Band gap
- Rh3Y: 0 eV
- YMg2Cu9: 0 eV
- Pt2Y: 0 eV
- yttrium hypocarbide: 0 eV
- YTaN2O: 2.1 eV
- Pd2YSn: 0 eV
- YFO: 2.6 eV
- Y2Rh3Sn5: 0 eV
- Pb3Y: 0 eV
- yttrium (Y): 0 eV